Band gap
- Ba3SiO: 0.62 eV
- Ag2ZnSiS4: 3.28 eV
- Fe3Si5Y2: 0 eV
- Pd2Si: 0 eV
- Mg0.457Mn0.543SiN2: 3.6 eV
- Tl4SiSe4: 1.7 eV
- SiAs: 1.45 eV
- TaReSi: 0 eV
- ZrSi: 0 eV
- Nb4NiSi: 0 eV